What is the energy gap of PuPt2In7? It has none, as it is a metal. For PuPt3, the energy gap is zero. UPt is a metal (Eg = 0 eV). YPt2B2C is a metallic conductor, and has no energy gap. For EuGePt, the energy gap is zero. For LaPt2Si2, the energy gap is zero.